Table 3. Band-gap energy of some solids
Material	E_g (eV)
UGe2	0
Cu7GeSe5I	1.37
HgEuGeSe4	1.97
Ag2CdGeS4	2.32
Ru2Ge3 (high-temperature)	0.34
Ca3Ir4Ge13	0